Table 8. Bandgap of some solids
Material	E_g (eV)
Ge2Ir2La	0
CsLaGeS4	3.6
La4Se3O4	1.89
LaPt2	0
La5Rh4	0
SrLa4Ti4O15	3.82
KLaGeS4	3.4
lithium hexatitanate (Li2Ti6O13)	3.52
dilithium oxide	8.0
caesium lithium molybdate	4.2